Chromium antimonide is a metallic conductor, and has no bandgap.

$E_g$(chromium(III) iodide (CrI3)) = 1.2 eV.